Take the band gap of LiLu(MoO4)2 to be around 3.58 eV.

Another example is Mo0.91W0.09Te2, with a band gap of 0.98 eV.

With a band gap of 1.9 eV, Zn2Mo3O8 is a semiconductor.

The band gap of MoRh2 is 0 eV, as it is metallic.

What is the band gap of LuMo6Se8? It has none, as it is a metal.

MoIr is a metal, with no band gap.

Sr2CaMoO6 is a semiconductor whose band gap is 2.7 eV.

The band gap of Mo7Ir3 is 0 eV, as it is metallic.

SnMo6S8 is a metal, with no band gap.

Ag2Mo2O7 is a semiconductor with a band gap of around 2.63 eV.